EuCuAs
Bandgap: 0 eV

FeAs2
Bandgap: 0.2 eV

Cd3As1.32P0.68
Bandgap: 0.23 eV

Rb3Ta2AsS11
Bandgap: 2.21 eV